Laboratory data

| compound | unit cell, experimental |
|---|---|
| SnS0.12Se0.88 (Pnma) | a = 11.483 Å, b = 4.145 Å, c = 4.431 Å |
| C13H3F5N (P-1, 100 K) | 11.74 Å³ per atom |
| Nd3CoGaS7 (P63, powder) | c = 6.06 Å |
| Rh (Fm-3m) | a = 3.803 Å, 13.75 Å³ per atom |
| Ba2CoGe2O7 (P-421m, tetragonal melilite, 300 K) | a = 8.39 Å, c = 5.56 Å |
| MnB2 (P6/mmm, powder, 300 K) | a = 3.006 Å, c = 3.038 Å |
| RbVF6 (R-3, powder) | a = 7.51 Å |
| C8H4Cu3IN8 (C2/m, 180 K) | 11.85 Å³ per atom |
| K2HfF6 (C2/c) | a = 6.592 Å, b = 11.485 Å, c = 6.91 Å |
| C9H9ClO3 (P21, 122 K) | 10.29 Å³ per atom |
| Gd3Rh2In4 (P-6, powder) | a = 7.773 Å, c = 3.849 Å |
| Tm2NiAs2 (P63/mmc) | a = 4.084 Å, c = 13.742 Å, 19.85 Å³ per atom |